The energy gap of CeCoGe2 is 0 eV, as it is metallic. The accepted value for the energy gap of Ag2GeS3 is around 1.98 eV. For Ge(SeO3)2, Eg = 5.27 eV. Copper cadmium germanium sulfide (Cu2CdGeS4) is a semiconductor. Its energy gap is approximately 2.05 eV.